According to lab measurements, Na5Lu(WO4)4 (I41/a, powder) has a highest zone-centre phonon of 935 cm⁻¹.

In the laboratory, C6H10N20O6 (P-1) shows a highest zone-centre phonon of 3432 cm⁻¹.

In the laboratory, ScVO4 (I41/amd, powder) shows a highest zone-centre phonon of 914.2 cm⁻¹.

According to lab measurements, LiBC (P63/mmc, hexagonal, ordered B-C layers) has a highest zone-centre phonon of 1180 cm⁻¹.